## GeO2 (P42/mnm)
Experimental results
elastic constant C11: 337.2 GPa

## Fe0.94O (Fm-3m)
Experimental results
elastic constant C11: 217 GPa

## CH4N2S (Pnma, 293 K)
Experimental results
elastic constant C11: 10.25 GPa